| Compound | Band gap (eV) |
|---|---|
| UPdSb | 0 |
| Cs3Bi1.6Sb0.4Br9 | 2.52 |
| caesium antimony iodide | 2.04 |
| YbFe₄Sb₁₂ | 0 |
| antimony(III) iodide | 2.3 |
| uranium antimonide | 0 |
| Sm₄GaSbS₉ | 2.23 |
| Pb₉Sb₈S₂₁ | 1.5 |
| GaAs0.25Sb0.75 | 0.68 |
| InSb₂Se₄Br | 1.35 |